| Material | $E_g$ (eV) |
|---|---|
| TiGe2 | 0 |
| TiRh | 0 |
| Bi6Fe2Ti3O18 | 2.5 |
| Ti3Al | 0 |
| Cs2Sn0.5Ti0.5Br6 | 1.82 |
| Ti2SC | 0 |
| Zn2TiO4 | 3.44 |
| NiTi | 0 |
| CoTiO3 | 2.25 |
| KTiNbO5 | 3.6 |